For K2Zn3Se4, the band gap is 3.0 eV.

ZnEuGeS4 has a band gap of around 2.26 eV.

Ba2ZnS3 is known to have a band gap of 3.18 eV.

How wide is the band gap in NdZnAsO? It's 1.9 eV.